Reported measurements

MoO3 (Pnma, nanostructure, alpha (orthorhombic layered), UV-vis absorption) was studied experimentally, and its band gap equals 3.28 eV. As measured, CeO2 (Fm-3m, fluorite, UV-visible absorption) is found to have a band gap of 3.2 eV.